Gap
- Rb2SnBr5.5I0.5: 2.29 eV
- Rb2Gd4Cu4S9: 1.94 eV